The accepted value for the gap of Li₆PS₅Cl is approximately 3.88 eV. LiInTe₂ is characterized by a gap of about 1.5 eV. For LiGa₂Ir, the gap is zero. What is the gap of Li₂CdGeS₄? It is 3.15 eV. The conduction band of LiNb₃O₈ lies 3.71 eV above its valence band. LiMgP0.83V0.17O4 is a wide-gap material with a gap of 3.9 eV.